For Zn0.4Mg0.6WO4, the band gap is 4.76 eV. The band gap of CsZnDyTe₃ is 2.12 eV.